RbSmGeSe4 is a semiconductor. Its bandgap is around 2.2 eV. Rubidium graphite (RbC8) has no bandgap: it is a metal. The bandgap of Rb0.25WO3 is 0 eV, as it is metallic. Another example is Rb4GeP4S12, with a bandgap of about 3.0 eV. Rb2PdC2 exhibits a bandgap of about 2.77 eV. RbWTaO6's bandgap is around 3.8 eV. RbH3(SeO3)2 has a wider bandgap (4.84 eV) than rubidium hexaiodoplatinate (Rb2PtI6) (1.33 eV). The bandgap of CaRbFe4As4 is 0 eV, as it is metallic. RbPb2Cl5's bandgap is around 4.83 eV.